scandium vanadate
Energy gap: 3.49 eV

Pb2V3Se5O18
Energy gap: 3.14 eV

hexavanadium tridecaoxide (V6O13)
Energy gap: 0.12 eV

vanadium diboride (VB2)
Energy gap: 0 eV

VRe3
Energy gap: 0 eV

V2PbO6
Energy gap: 2.6 eV